- Y(MnSn)6 (P6/mmm, powder, 295 K): Fractional height z of the Mn kagome layer (6i site, Y at z = 0) in nominal YMn6Sn4Ge2, with Ge on the 2c site; it is 0.24587 in YMn6Sn6, so Ge draws the Mn layers towards the Y layer: value (measured) 0.23245 fraction of c